Laboratory data

KZrCuS3 (Cmcm, powder, diffuse reflectance) by measurement -> band gap 1.4 eV
Al1.56Ga0.44O3 (R-3c, XPS energy-loss onset) by measurement -> band gap 7.88 eV
Zn3P2 (P42/nmc, film, tetragonal, spectroscopic ellipsometry) by measurement -> band gap 1.52 eV
GaSb (F-43m, optical absorption edge, 80 K) by measurement -> band gap 0.8 eV
WSe2 (P63/mmc, monolayer, scanning tunnelling spectroscopy, 78 K) by measurement -> band gap 2.2 eV
Ba3Fe2O5Cu2S2 (I4/mmm, powder, diffuse reflectance) by measurement -> band gap 1.03 eV
Al0.18Ga0.82As (P63mc, photoluminescence peak, 2 K) by measurement -> band gap 1.67 eV
BaZrS3 (Pnma, film, orthorhombic distorted perovskite, optical absorption and photoluminescence, 300 K) by measurement -> band gap 1.75 eV
Ga2O3 (C2/m, nanostructure, monoclinic beta, reflectance spectroscopy, 300 K) by measurement -> band gap 4.94 eV
AgGaSe2 (I-42d, optical absorption edge, 80 K) by measurement -> band gap 1.79 eV
CoSbS (Pbca, polycrystal, Arrhenius slope of the intrinsic resistivity above 700 K) by measurement -> band gap 0.69 eV
Cs3Sb (Fd-3m, 300 K) by measurement -> band gap 1.6 eV